Values from experiment

Sr(FeSb3)4 (Im-3, from the susceptibility above 200 K, on a powder) was studied experimentally, and its Curie-Weiss temperature equals 53 K. As measured, NiBr2 (R-3m, along c, from the magnetic susceptibility, on a single crystal) is found to have a Curie-Weiss temperature of 51 K. EuCo2P2 (I4/mmm, along c, by magnetic susceptibility, on a single crystal, for Eu) was studied experimentally, and its Curie-Weiss temperature equals 18 K. Gd2CoGa8 (P4/mmm, along a, with the field along a, from the magnetic susceptibility, on a single crystal, for Gd) was studied experimentally, and its Curie-Weiss temperature equals -69 K.